How wide is the energy gap in Ca2.5Sr0.5Ti2O7? It's 3.9 eV. Take the energy gap of TiIrSb to be around 2.4 eV.